For Li₂MnSnSe₄, Eg = 2.03 eV. Consider In0.8Ga1.2HgSe4, which has a band gap of around 1.89 eV. The accepted value for the band gap of K₂EuGeSe₅ is around 1.84 eV. YSeBO₂ is known to have a band gap of about 3.45 eV. It takes approximately 0.34 eV to lift an electron across the band gap of PbTe0.45Se0.35S0.2. The band gap of NaZrCuSe₃ is 1.0 eV. SmMo₆Se₈ has a band gap of 0 eV. It is a metal. Palladium diselenide is a narrow-gap material. Its band gap is 0.4 eV. For Zn0.11Cd0.89Se, the band gap is 1.82 eV. For Sr1.3Pb0.7GeSe4, the band gap is around 1.65 eV.